Band gap
- CuPbAsS3: 1.33 eV
- Cu0.68Ag0.3InTe2: 0.9 eV